Some typical values of the band gap are 1.6 eV for Ca2ZnN2 and 3.55 eV for calcium orthovanadate (Ca3V2O8).